The bandgap of CeNiSi2 is 0 eV, as it is metallic. Cerium dicarbide (CeC2) is a metal, with no bandgap. Cs2NaLa0.995Ce0.005Br6 is an insulator. Its bandgap is 5.95 eV. CeCo3B2 is a metal, with no bandgap. CePtIn is a metal (E_g = 0 eV). The bandgap of CePtSi2 is 0 eV, as it is metallic.